Niobium triselenide (NbSe3) is a metal, with no bandgap. The bandgap of K2ZnSn2Se6 is about 1.71 eV. CuGaSnSe4 is known to have a bandgap of approximately 1.42 eV. Tl2Sn(AsSe3)2 is a semiconductor. Its bandgap is 1.08 eV. The accepted value for the bandgap of GeS0.63Se0.37 is 1.42 eV. Ag3AuSe2 has a 0.9 eV bandgap. What is the bandgap of CaFeSeO (Pnma)? It is about 1.83 eV. What is the bandgap of yttrium monoselenide (YSe)? It has none, as it is a metal. Another example is Al0.28In1.72Se3, with a bandgap of 2.0 eV. For Dy4O4Se3, Eg = 1.32 eV.